When Tl2S (P-3m1) is measured, the unit cell is a = 4.05 Å, c = 6.063 Å, 28.71 Å³ per atom. Researchers measured BaH2 (Pnma, powder) and found that its unit cell is a = 6.81 Å, b = 4.168 Å, c = 7.87 Å. When EuZnIn (Imma) is measured, the unit cell is a = 4.823 Å, b = 7.807 Å, c = 8.276 Å. When Gd6FeBi2 (P-62m, 270 K) is measured, the unit cell is a = 8.359 Å, c = 4.231 Å, 28.45 Å³ per atom. When LiTiPO5 (Pnma) is measured, the unit cell is a = 7.401 Å, b = 6.375 Å, c = 7.235 Å, 10.67 Å³ per atom. Researchers measured Li3PrBi2 (P-3m1, 200 K) and found that its unit cell is a = 4.667 Å. Researchers measured NbTe2 (P-3m1, 6-layer polytype, film, 1 layer) and found that its unit cell is a = 3.68 Å. Researchers measured Ba2SmPaO6 (Fm-3m, powder) and found that its unit cell is a = 8.792 Å. When ScV0.1P0.9O4 (I41/amd) is measured, the unit cell is a = 6.59 Å, c = 5.819 Å. Researchers measured GeS0.15Se0.85 (Pnma) and found that its unit cell is b = 3.8 Å. Researchers measured CdPH5C4N2O4 (P21/c, 293 K) and found that its unit cell is 11.02 Å³ per atom. Researchers measured C4H5NO (P21, 100 K) and found that its unit cell is 9.21 Å³ per atom.